KBa2Ta3O10 is characterized by a bandgap of 3.5 eV.

It takes 1.71 eV to lift an electron across the bandgap of K2ZnSn2Se6.

KNiF3 ($E_g$ = 6.2 eV) is an insulator.

KAg2PS4 has a 2.92 eV bandgap.

KCeSiS4 has a 2.68 eV bandgap.

KTa0.5Nb0.5O3 is characterized by a bandgap of 3.6 eV.

With a bandgap of around 2.78 eV, K2Au2SnS4 is a semiconductor.

KLaGeS4 ($E_g$ = 3.4 eV) is a wide-gap material.

How wide is the bandgap in KI? It's 6.2 eV.

K3AgSn3Se8 has a bandgap of around 1.8 eV.